BiSBr has a 1.88 eV band gap. The band gap of BiZn2VO6 is 2.4 eV. Consider Cs3Bi2Br9, which has a band gap of approximately 2.54 eV. The band gap in Bi1.5Sb0.5Te1.7Se1.3 amounts to 0.24 eV. The band gap is 2.3 eV in KBiP2S6, against 1.44 eV in CuBiSCl2. The band gap of Rh3Bi14 is 0 eV, as it is metallic. BiO2's band gap is 2.0 eV. C8H22N2OBi2I8 has a band gap of around 1.91 eV. Bi0.5Na0.5TiO3 ($E_g$ = 3.3 eV) is a wide-gap material.